What is the gap of SrPtAs? It has none, as it is a metal. SrMg3SiN4 has a 3.9 eV gap.